PuCoGa5 is a metallic conductor, and has no band gap.

For Zn3GaInS6, the band gap is 3.26 eV.

The accepted value for the band gap of La3GaS5O is 2.3 eV.

Ga3Zr is a metallic conductor, and has no band gap.

GaPO4 is known to have a band gap of approximately 7.1 eV.

Consider AgGaO2 (β), which has a band gap of about 2.18 eV.